Experimental results

- Mg2Sn (Fm-3m): Mode Grüneisen parameter (-dln ω/dln V) of the Raman-active zone-centre F2g phonon of Mg2Sn under hydrostatic pressure; lower end of the quoted experimental range 0.9-1.34; positive means the mode stiffens on compression: value (experimental) 0.9 1
- KCl (Fm-3m): Elasto-optic constant p44 at 10.6 micrometres: change of the off-diagonal element of the inverse optical dielectric tensor per unit engineering shear strain in the cube axes (tensile strain positive): value (experimental) -0.023 1
- KBe2BO3F2 (R-3c, at 400 nm, along c): Extraordinary refractive index at 400 nm of the R32 polymorph of KBe2BO3F2 (the R32 phase's own value, not a change from R-3c): value (experimental) 1.4044 1
- AlN (P63mc, film): High-frequency (electronic) dielectric constant of AlN in the zinc-blende structure instead of wurtzite; the value itself, not a shift: value (experimental) 4.25 1
- Ru (P63/mmc, powder, hcp, 300 K): K0', Rydberg-Vinet EoS: value (experimental) 4.4 1
- Al2O3 (R-3c): Isothermal Anderson-Grüneisen parameter δT = -K_T (∂ ln α_V/∂P)_T, dimensionless; positive means the volume expansion coefficient falls under pressure. Temperature average, fitted to bulk moduli and expansion measured against temperature at 1 bar, not measured under pressure: value (experimental) 5.21 1
- NaCl (Fm-3m): Fractional rise of the melting point per unit fractional volume compression under pressure: Kraut-Kennedy coefficient C in Tm/T0 = 1 + C (V0 - V)/V0, with T0 = 1073.6 K and V from the 300 K equation of state (positive means melting point rises; above 14 GPa the measured points fall below this line): value (experimental) 4.37 1
- Pt (Fm-3m): Nearest-neighbour Warren-Cowley short-range order parameter of the fcc Pt-Pd solid solution with 49 at.% Pd, annealed at 873 K; zero is a random alloy and negative means unlike Pt-Pd neighbours are preferred (ordering tendency): value (experimental) -0.1 1
- NaCl (Fm-3m, polycrystal, 300 K): Cell volume of rock-salt NaCl at 10.31 GPa and 300 K relative to that at ambient pressure, V/V0 (below 1 is contraction); pressure derived from simultaneously measured sound speeds and density: value (experimental) 0.786 1
- BaClF (P4/nmm, 298 K): Pressure derivative of the bulk modulus, dB/dP, under hydrostatic compression up to 0.3 GPa; positive means that the crystal stiffens under pressure: value (experimental) 5.8 1
- Si (Fd-3m): Relative volume change dV/V0 per substitutional P atom in Si (V0 is the volume of one Si atom; negative means contraction), in the dilute limit below 10 K, deduced from measured infrared donor line spacings through a deformation-potential model: value (experimental) -0.08 1
- Bi (R-3m): Pressure derivative K0' of the bulk modulus of the bcc phase of Bi (high-pressure Bi-V), at zero pressure, from a Vinet fit to room-temperature compression data from 10 to 259 GPa (K0 = 38.2 GPa): value (experimental) 5.8 1
- HfO2 (P21/c, powder, 300 K): Asymmetry parameter eta = (Vxx - Vyy)/Vzz of the electric field gradient at a dilute (ppm) Ta atom substituting for Hf in monoclinic HfO2 at 300 K, for the majority site, assigned to the ionised donor: value (experimental) 0.35 1
- LaSb (Fm-3m): Axial ratio c/a of the primitive tetragonal (distorted CsCl-type, P4/mmm) cell that rock-salt LaSb adopts when compressed above about 11 GPa (1 would be cubic CsCl type): value (experimental) 0.82 1
- Mg2SiO4 (Pnma, olivine, 300 K): isothermal K0', third-order Birch-Murnaghan fit to P-V data: value (experimental) 4 1
- Sb7Mo3 (Im-3m, polycrystal, 293 K): Pressure derivative of the bulk modulus, K0' = dK/dP at zero pressure, of cubic Mo3Sb7 at room temperature, from a Birch-Murnaghan fit (K0 = 126.4 GPa) of cell volume against pressure up to 13.6 GPa; positive means the crystal stiffens under compression: value (experimental) 6.2 1
- MoN (P63mc, powder): Fraction of the 6c nitrogen sites occupied by oxygen in delta-MoN with 10.8% of all N replaced by O; the other (2b) nitrogen site holds no oxygen: value (experimental) 0.144 1
- CdGeAs2 (I-42d, 12 K): Spin quantum number S of an isolated, neutral Cr impurity substituting for Ge in CdGeAs2 (Cr4+, 3d2, with the lattice's tetragonal symmetry), from EPR near 12 K: value (experimental) 1 1
- Sb (R-3m, 300 K): Zero-pressure mode Grüneisen parameter -dlnω/dlnV of the A1g Raman mode, from its hydrostatic pressure slope and a bulk modulus of 39.7 GPa; negative means softening on compression: value (experimental) -0.48 1
- Eu(SiIr)2 (I4/mmm, (001) face): Mean Eu valence at low temperature in the second buried Eu layer (eighth atomic layer) under the Si-terminated (001) cleavage face of a bulk EuIr2Si2 crystal, against about 2.8 in the interior (2 is magnetic 4f7, 3 is non-magnetic 4f6; uncertainty 0.2): value (experimental) 2.4 1
- Al2O3 (R-3c, polycrystal, 295 K): Pressure derivative dK/dP of the bulk modulus at zero pressure and room temperature, from sound speeds up to 10 GPa (K0 = 245 GPa); positive means stiffening under pressure: value (experimental) 4.5 1
- BP (F-43m, powder, zinc blende, 300 K): B0', Murnaghan EOS fit: value (experimental) 3.2 1
- NaCl (Fm-3m, polycrystal, 300 K): Cell volume of rock-salt NaCl at 6.66 GPa and 300 K relative to that at ambient pressure, V/V0 (below 1 is contraction); pressure derived from simultaneously measured sound speeds and density: value (experimental) 0.8355 1
- CaSe (Fm-3m): Volume of NaCl-type (B1) CaSe compressed to its transition pressure of 38 GPa, as a fraction of its zero-pressure volume (V/V0): value (experimental) 0.7 1
- BaFe2As2 (Fmmm, powder, orthorhombic, 33 K): B0', Birch-Murnaghan fit over 1-34 GPa: value (experimental) 3.4 1
- Mg0.92Fe0.08O (Fm-3m, rock salt, high-spin, 300 K): K_T0' of high-spin state, from P-V equation of state: value (experimental) 4.1 1
- SnO2 (P42/mnm): Mode Grüneisen parameter (B/ω)(dω/dP) of the A1g Raman mode near 636 cm-1 under hydrostatic pressure (positive: frequency rises under compression): value (experimental) 1.73 1
- ZnS (F-43m, zincblende): B0': value (experimental) 4.4 1
- Al2O3 (R-3c, 77 K): Ground-state g-factor, field parallel to c, of dilute Mo3+ (4d3, spin S = 3/2) on the Al site of Al2O3 at 77 K; the ion's full moment is g times S in Bohr magnetons: value (experimental) 1.968 1
- SiC (P63mc, 4-layer polytype, 295 K): longitudinal gauge factor (relative change of resistance per unit of tensile strain parallel to the current) of an n-type 4H-SiC epitaxial layer with 1e19 donors per cm3, in the wafer's plane, at room temperature: value (experimental) -24.3 1
- CaC2 (I4/mmm, powder, CaC2-I, tetragonal): pressure derivative B1 from third-order Birch-Murnaghan fit: value (experimental) 3.6 1
- MgO (Fm-3m, 300 K): Bridgman parameter g = -dln(thermal conductivity)/dln(volume) under pressure (positive where compression raises the conductivity), fitted up to 60 GPa at 300 K: value (experimental) 5 1